compound	resistivity (lab-measured) [μΩ cm]
BaVSe3 (P63/mmc, 300 K)	570